Cesium bismuthide is known to have a gap of around 0.5 eV.

$E_g$(BiBr0.5I0.5) = 0.1 eV.

Bi2W2O9 is known to have a gap of 3.0 eV.

Consider bismuth zirconate (Bi2Zr2O7), which has a gap of approximately 2.27 eV.